Values from experiment

By experiment, one obtains for EuClO (P4/nmm) a formation enthalpy of -903 kJ/mol.
Measurements on FeHO2 (Cmcm, powder, 298.15 K) yield a formation enthalpy of -550 kJ/mol.
By experiment, one obtains for Ag3AsSe3 (R3c, powder, 298 K) a formation enthalpy of -102 kJ/mol.
By experiment, one obtains for KBrO3 (R3m, at 298 K, from a table of recommended values) a formation enthalpy of -360 kJ/mol.
By experiment, one obtains for BaMoO4 (I41/a, powder, scheelite, tetragonal, 298.15 K) a formation enthalpy of -1550 kJ/mol.
Measurements on Mn2Sb (P4/nmm, powder, 298 K) yield a formation enthalpy of -28 kJ/mol.
By experiment, one obtains for SiO2 (P41212, 298 K) a formation enthalpy of -908 kJ/mol.
Measurements on MgH2 (P42/mnm) yield a formation enthalpy of -76 kJ/mol.